Band-gap energy
- GaAs: 1.42 eV
- Co₂FeGa: 0 eV
- GaP: 2.26 eV
- Bi₂GaNbO₇: 2.75 eV